Na8Eu2(Ge2S6)2 is characterized by a band gap of around 2.15 eV.

With a band gap of about 0.5 eV, Eu3InP3 is a semiconductor.

The band gap is 2.91 eV in cesium europium trichloride (CsEuCl3), against 2.0 eV in LiEuAsS3.

EuAu5 is a metal (E_g = 0 eV).

With a band gap of 1.7 eV, Lu2EuSe4 is a semiconductor.

The band gap of EuNiGe3 is 0 eV, as it is metallic.

Eu(MgBi)2 is a narrow-gap material whose band gap is 0.3 eV.

The band gap is 2.32 eV in Cu2EuGeS4, against 0.12 eV in EuCu3Fe4O12.